Lithium orthothiostannate (Li4SnS4) possesses a band gap of 3.54 eV. Consider Li2GeTeO6, which has a band gap of about 4.65 eV. The band gap of Li2TiTeO6 is 3.67 eV. LiNb0.3Ta0.7O3 is a wide-gap material. Its band gap is 4.09 eV. Li4WO5 exhibits a band gap of 4.0 eV. The conduction band of Li0.2Zn0.8Ge1.2Ga0.8N3 lies 3.16 eV above its valence band. Trilithium nitride (Li3N) exhibits a band gap of around 2.2 eV. How wide is the band gap in lithium thiogermanate? It's about 4.13 eV. Consider lithium nickel dioxide (LiNiO2), which has a band gap of around 0.4 eV. The valence and conduction bands of Rb2LiVO4 are separated by 3.8 eV.